Sm4Se3O4 has a wider bandgap (1.9 eV) than SnZr0.58Ti0.42Se3 (0.78 eV).